Band gap
- RbIO₃: 4.0 eV
- LaOI: 4.82 eV
- RbPb₂Br₄I: 2.94 eV
- CaI₂: 6.0 eV
- HgI₂ (tetragonal): 2.13 eV
- Cs₃ZnI₅: 4.33 eV
- CsI: 6.2 eV
- CuH₃C₄IN: 2.28 eV
- BiTeI: 0.38 eV
- I: 1.3 eV